CaTa4O11's bandgap is approximately 4.4 eV.

Ca2.5Sr0.5Ti2O7 is characterized by a bandgap of about 3.9 eV.

Ca5Sb2(NH)2 ($E_g$ = 1.88 eV) is a semiconductor.

Sr2CaTeO6 is a wide-gap material with a bandgap of 3.75 eV.

Calcium metatantalate is characterized by a bandgap of 4.0 eV.

Ca6As1.01Sb0.99N2 has a bandgap of approximately 1.5 eV.